| Compound | Band gap (eV) |
|---|---|
| LaSeF (P4/nmm) | 2.2 |
| SnS0.1Se0.9 | 0.86 |
| IrSe2 | 1.0 |
| Cd2P2Se6 | 2.28 |
| Se0.5Te0.5 | 0.75 |
| AgFeSe2 | 0.23 |